Experiments find that YCo4B (P6/mmm, 4.2 K) has a saturation moment per atom of 0.45 μB.